The band gap of In2Se3 (R3m) is around 1.35 eV. Hafnium indium carbide has no band gap: it is a metal. Consider TlInGe2Se6, which has a band gap of about 2.38 eV. The accepted value for the band gap of Cu0.88Ag0.1InTe2 is 0.96 eV. GaInO3 is known to have a band gap of approximately 3.3 eV. With a band gap of approximately 1.92 eV, Ga0.90In0.10Se is a semiconductor. Another example is GaInP2, with a band gap of about 1.9 eV. Silver indium oxide exhibits a band gap of 1.92 eV. The valence and conduction bands of indium monosulfide (InS) are separated by around 1.9 eV. For tetraindium triselenide (In4Se3), the band gap is around 0.65 eV.